Bi₂Sn₂O₇ ($E_g$ = 2.75 eV) is a semiconductor. The forbidden gap of BiCuSO is 1.07 eV. $E_g$(Bi₂O₃ (α)) = 2.85 eV. Bi₄ClI₃O₄ is characterized by a forbidden gap of around 1.81 eV.